Table 9. Bandgap of some solids
Material	Eg (eV)
LaS1.86Se0.14	2.5
La7Ni3	0
CoLa3	0
La3SnGa5O14	4.6